TlAgTeO3 (Iba2) by measurement -> unit cell b = 14.71 Å
Na3Al0.475Ga0.475Cr0.05F6 (P21/c) by measurement -> unit cell a = 5.43 Å, b = 5.62 Å, c = 9.5 Å
KAlF4 (P4/mbm) by measurement -> unit cell a = 5.04 Å, c = 6.16 Å, 13.0 Å³ per atom
TlCo2S2 (I4/mmm) by measurement -> unit cell a = 3.74 Å, c = 12.96 Å, 18.1 Å³ per atom
Rb2Cr2O7 (C2/c) by measurement -> unit cell 17.7 Å³ per atom
ThGe (Fm-3m) by measurement -> unit cell a = 6.05 Å, 27.7 Å³ per atom
MgCr1.9Rh0.1O4 (Fd-3m, cubic spinel solid solution, 300 K) by measurement -> unit cell a = 8.35 Å
YMnO3 (P63cm) by measurement -> unit cell a = 6.14 Å, c = 11.43 Å
Ni0.25Mn0.25Zn0.25Mg0.25TiO3 (R-3) by measurement -> unit cell a = 5.08 Å, c = 13.97 Å
Ba2TeO (P4/nmm, 200 K) by measurement -> unit cell a = 5.03 Å, c = 9.94 Å
LiEuPS4 (I41/acd) by measurement -> unit cell a = 11.5 Å, c = 19.88 Å, 23.5 Å³ per atom
CaMn7O12 (R-3, 293 K) by measurement -> unit cell a = 10.46 Å, c = 6.34 Å, 10.0 Å³ per atom